The conduction band of CuAlBrCl3 lies 4.39 eV above its valence band.

The band gap of CuY is 0 eV, as it is metallic.

For EuCuBi, the band gap is zero.

The valence and conduction bands of Cu6Ge6O24H12 are separated by about 3.76 eV.

E_g(Cu2PbO2) = 1.7 eV.

CuSCN possesses a band gap of about 3.5 eV.

How wide is the band gap in Cu3GdS3? It's around 1.62 eV.

Consider Cu2Ga4Te7, which has a band gap of approximately 1.04 eV.

NaHfCuS3 is characterized by a band gap of 1.5 eV.

For Cu3Au, the band gap is zero.